Gap
- YbAgGe: 0 eV
- Mg2Ge0.2Si0.8: 0.79 eV